Band gap
- LaVSb₃: 0 eV
- V₃Ge₂: 0 eV
- V₂O₃: 0.6 eV
- FeVO₄: 2.1 eV
- V₃Pd: 0 eV
- V₃O₅: 0.62 eV
- TaV₂: 0 eV
- LiMgP0.83V0.17O4: 3.9 eV
- Zn₃V₂TeO₁₀: 2.96 eV
- VI₃: 0.7 eV